KTiAsO₅ has an energy gap of 3.29 eV. Another example is K0.5Bi0.5TiO3, with an energy gap of approximately 3.01 eV.